La5As2S9Cl3 ($E_g$ = 2.87 eV) is a semiconductor. For TlHgCl3, the bandgap is 2.74 eV. Titanium(III) oxychloride has a 1.8 eV bandgap. CuAlBrCl3 is characterized by a bandgap of 4.39 eV.